| Crystal | Band gap (eV) |
|---|---|
| Mg(SbO₃)₂ | 4.05 |
| Lu₂Si₂O₇ | 7.15 |
| PbO₂ | 1.7 |
| Li₂IrO₃ | 0.34 |